Table 6. Band gap of some solids
Material	Eg (eV)
In₃GaAs₄	0.57
GaSb	0.7
Ga2Se1.2Te1.8	1.3
Zn₂InGaO₅	3.23
MnGa₂Se₄	2.5
CdGa₄Sb₄Te	0.8
Ga0.878In0.122As0.113Sb0.887	0.58
GaAs0.4P0.6	2.1
Ga1.4In0.6O3	3.98
Zn₃Ga₂Te₆	1.53